According to lab measurements, YbCrSb3 (Pbcm, 295 K) has a unit cell of a = 12.981 Å, b = 6.14 Å, c = 5.993 Å, 23.88 Å³ per atom.
In the laboratory, KCdSb (P4/nmm, powder, tetragonal) shows a unit cell of a = 4.778 Å, c = 8.277 Å.
In the laboratory, MgO (Fm-3m, 300 K) shows a unit cell of a = 4.213 Å, 9.35 Å³ per atom.
In the laboratory, GdPt2Sn (P63/mmc) shows a unit cell of a = 4.532 Å, c = 9.065 Å.
In the laboratory, ZnFe2O4 (Fd-3m, powder) shows a unit cell of a = 8.419 Å.
According to lab measurements, HfPbO3 (Pbam) has a unit cell of a = 5.858 Å, b = 11.722 Å, c = 8.225 Å, 14.12 Å³ per atom.
In the laboratory, Cr3.0096Fe0.0304Si0.96 (Pm-3n) shows a unit cell of a = 4.561 Å.
In the laboratory, C6H11NO5 (P1, 3-layer polytype, 150 K) shows a unit cell of a = 5.416 Å, b = 5.824 Å, c = 6.601 Å.
According to lab measurements, FeRh (Pm-3m, B2 (CsCl-type)) has a unit cell of a = 2.99 Å.
In the laboratory, C9H7N2 (P-1, 100 K) shows a unit cell of 9.94 Å³ per atom.
In the laboratory, RbCoF3 (Pm-3m) shows a unit cell of a = 4.141 Å.
In the laboratory, CAsF5N2OS2 (P21/c) shows a unit cell of a = 7.976 Å, b = 10.408 Å, c = 9.705 Å.
According to lab measurements, ZrMnF6 (Fm-3m, powder, 300 K) has a unit cell of a = 8.177 Å.
In the laboratory, SrCoAs2O7 (P21/c, 297 K) shows a unit cell of 13.77 Å³ per atom.
In the laboratory, MgB4Os3 (Cmcm) shows a unit cell of a = 2.913 Å, b = 11.859 Å, c = 9.758 Å, 10.53 Å³ per atom.
In the laboratory, CsTe (Pbam, powder) shows a unit cell of a = 6.128 Å.
In the laboratory, UBe13 (Fm-3c, powder, NaZn13-type cubic, 7 K) shows a unit cell of a = 10.239 Å.
According to lab measurements, V3Pb5ClO12 (P63/m) has a unit cell of a = 10.31 Å, c = 7.34 Å, 16.09 Å³ per atom.
In the laboratory, TbAl2Si2 (P-3m1) shows a unit cell of a = 4.184 Å, c = 6.596 Å, 20.00 Å³ per atom.
According to lab measurements, Sr3Ti2O7 (I4/mmm, powder, 300 K) has a unit cell of a = 3.898 Å, c = 20.341 Å.
According to lab measurements, LiFePO4 (Pnma, 293 K) has a unit cell of a = 10.316 Å, b = 6.01 Å, c = 4.699 Å, 10.40 Å³ per atom.
According to lab measurements, Rb2CdO2 (Pbcn) has a unit cell of c = 6.183 Å.
According to lab measurements, K3NpO2F5 (I41/a) has a unit cell of a = 9.129 Å, c = 18.076 Å, 17.12 Å³ per atom.
In the laboratory, ThMg2 (Fd-3m) shows a unit cell of a = 8.57 Å, 26.23 Å³ per atom.
In the laboratory, NaTiSi2O6 (P-1, 130 K) shows a unit cell of 10.89 Å³ per atom.
According to lab measurements, Rb2MnCl6 (Fm-3m, powder) has a unit cell of a = 9.838 Å.
According to lab measurements, Cu2ZnSn0.6Ge0.4Se4 (I-4) has a unit cell of a = 5.66 Å, c = 11.235 Å.
In the laboratory, Ga2Te2Se (F-43m, 295 K) shows a unit cell of a = 5.77 Å.
According to lab measurements, C9H18N4O6 (P1, 293 K) has a unit cell of 8.77 Å³ per atom.
According to lab measurements, MnH2C2O4 (Pna21, 223 K) has a unit cell of a = 12.896 Å, b = 8.389 Å, c = 11.644 Å, 11.66 Å³ per atom.
According to lab measurements, SnTe (Fm-3m) has a unit cell of a = 6.314 Å.
According to lab measurements, CaH8C2S2N2O4 (P3221, 293 K) has a unit cell of a = 7.927 Å, c = 12.766 Å, 12.19 Å³ per atom.